NdZnAsO's forbidden gap is 1.9 eV.

What is the forbidden gap of Gd2FeSbO7? It is 2.15 eV.

With a forbidden gap of about 1.17 eV, Cu3O4V is a semiconductor.

Another example is NaSbO3, with a forbidden gap of 3.6 eV.

$E_g$(AgIO3) = 3.4 eV.

GaFeO3 is a semiconductor with a forbidden gap of 2.7 eV.

Take the forbidden gap of SrLa4Ti4O15 to be 3.82 eV.

For Cu3TiO4, the forbidden gap is around 2.15 eV.

Y3Sc2Al3O12's forbidden gap is 6.0 eV.

The conduction band of Ca6SiGeO2 lies 0.84 eV above its valence band.